Band gap
- SbO₂: 3.26 eV
- PrCrO₃: 3.2 eV